Co2Ti0.6V0.4Sn (Fm-3m) | measured | unit cell a = 6.04 Å